Values from experiment

[lab-measured] In (I4/mmm, powder): Volume thermal expansion coefficient of solid indium compressed to between about 5.0 and 11.4 GPa, from about 300 to 500 K: the lowest value found over that pressure range (±0.4), below the 9.63e-5 1/K quoted for ambient pressure and changing little within the range. The paper omits the factor 1e-5, which is inferred from its ambient value and tabulated densities: value = 6.4 1e-5 1/K
[lab-measured] FeSi (Pm-3m, powder, 295 to 1173 K): Volumetric thermal expansion coefficient of FeSi in the P2_13 (B20) structure rather than the CsCl type: the B20 phase's own value, not a difference, averaged above room temperature (data up to 1173 K): value = 4.85 1e-5 1/K
[lab-measured] FeSi (Pm-3m, powder, 300 to 1273 K): Volumetric thermal expansion of FeSi in the P2_13 (B20) structure rather than the CsCl type: the constant term a0 of the B20 phase's own coefficient alpha(T) = a0 + a1*T, with a1 = 1.51e-8 1/K^2 and T in kelvin, fitted from 300 to 1273 K (not a difference between phases): value = 3.88 1e-5 1/K
[lab-measured] TePb (Fm-3m, polycrystal, 373 to 773 K): Approximate linear thermal expansion coefficient at high temperature (373 to 773 K) of sintered PbTe with 50% of the Pb replaced by Sn; slightly above the roughly 1.9e-5 1/K of sintered Sn-free PbTe (0.5 wt% PbI2) over the same range in the same study: value = 2 1e-5 1/K
[lab-measured] ZrO2 (P42/nmc, polycrystal, 2584 to 2983 K): Mean volumetric thermal expansion coefficient of pure ZrO2 in the cubic fluorite phase, from 2311 to 2710 °C; positive means expansion on heating; uncertainty ±0.9e-5 1/K. This is the cubic phase's own value; the same paper gives 3.9e-5 1/K for the tetragonal P42/nmc phase from 300 to 2311 °C: value = 3.7 1e-5 1/K
[lab-measured] NaMgF3 (Pnma, powder): Volume thermal expansion coefficient of NaMgF3 in the cubic Pm-3m phase, above 765 degC at ambient pressure, against 8.80e-5 1/K in the orthorhombic Pnma phase below the transition: value = 9.49 1e-5 1/K